Os₂Zr has a forbidden gap of 0 eV. It is a metal. Ba2Hf0.96Zr1.04S6 is characterized by a forbidden gap of 1.92 eV.